Bi2O2NCN has a band gap of about 1.8 eV. With a band gap of 2.8 eV, Ba3In2O6 is a semiconductor. How wide is the band gap in CuTaO3? It's around 2.23 eV. Sr3MgSi2O8 is an insulator whose band gap is around 5.96 eV. The valence and conduction bands of Zn2GeO4 are separated by approximately 4.68 eV. Bi12O15Cl6 is characterized by a band gap of 2.54 eV. What is the band gap of KAl0.33Te1.67O6? It is 2.05 eV. Another example is Eu2CuO4, with a band gap of 1.7 eV. BaZr0.96Fe0.04O3 has a 3.4 eV band gap. YPO4 has a 8.1 eV band gap.